LaBiSSeO
Band gap: 0.5 eV

SnSe0.7Te0.3
Band gap: 0.64 eV

AgInGeSe₄
Band gap: 1.58 eV

Tl0.9In0.9Sn0.1Se2
Band gap: 1.66 eV

BiCuOS0.5Se0.5
Band gap: 0.89 eV

manganese phosphorus triselenide (MnPSe₃)
Band gap: 2.27 eV